Measured properties

Measurements on BaHfSi3O9 (P-6c2) yield a unit cell of a = 6.773 Å, c = 10.005 Å, 14.20 Å³ per atom.
Measurements on CuH8S3O10 (P21/c, 100 K) yield a unit cell of 12.14 Å³ per atom.
By experiment, one obtains for Eu2Ag2ZnAs3 (C2/m) a unit cell of a = 16.427 Å, b = 4.472 Å, c = 11.961 Å.
By experiment, one obtains for ErSF (P4/nmm, 293 K) a unit cell of a = 3.746 Å, c = 6.813 Å.
Measurements on ZnH8C6N4Cl2 (P21/c, 243 K) yield a unit cell of 12.23 Å³ per atom.
Measurements on H15IrPtN5Cl5 (Pnma, 294 K) yield a unit cell of a = 16.563 Å, b = 8.111 Å, c = 9.458 Å, 11.76 Å³ per atom.
Measurements on Fe3C (Pnma, 160 K) yield a unit cell of a = 5.084 Å, b = 6.745 Å, c = 4.514 Å, 9.68 Å³ per atom.
Measurements on Al2Si2H4O9 (Cc) yield a unit cell of 9.63 Å³ per atom.
Measurements on HfB (Pnma) yield a unit cell of a = 6.521 Å, b = 3.221 Å.
By experiment, one obtains for Sc3FeC4 (Immm, 293 K) a unit cell of a = 3.369 Å, b = 4.382 Å, c = 12.096 Å.
By experiment, one obtains for Si2Ag6O7 (P21) a unit cell of 13.73 Å³ per atom.
By experiment, one obtains for LaCu3Mn4O12 (Im-3, 295 K) a unit cell of a = 7.327 Å.